The band gap is 0 eV for PrNi5, 0 eV for La2Ni2In, 3.76 eV for Sn0.97Ni0.03O2, 0 eV for Cu0.75Ni0.25, 0.46 eV for ZrNiSn, 1.1 eV for BiNiO3, 3.86 eV for Sr2Ni0.4Zn0.6TeO6, 1.7 eV for Ni2Mo3O8, 0 eV for YbNi4P2 and 0 eV for Ni3S2.